For In2S3, Eg = 2.0 eV. YbInCu4 is metallic, so its energy gap is 0 eV. Bi5O7I's energy gap is 2.59 eV. For (K3I)SmB12(GaS4)3, Eg = 2.35 eV.